{"formula": "CaTi4(CoO4)3 (Im-3, powder, for Co, 1.6 K)", "source": "measured", "ordered moment [μB]": 3.76}